Niobium ditelluride (NbTe2) has a band gap of 0 eV. It is a metal.

Europium telluride possesses a band gap of approximately 2.0 eV.

How wide is the band gap in germanium monotelluride? It's 0.7 eV.

Another example is GaTe0.6Se0.4, with a band gap of 1.78 eV.